The bandgap is 0 eV for Ti0.2Ta0.8S2 and 0.38 eV for Gd₄Ti(SeO)₄.